Measured properties

S (P21/c, 163 K) by measurement -> unit cell a = 9.68 Å, b = 7.64 Å, c = 9.41 Å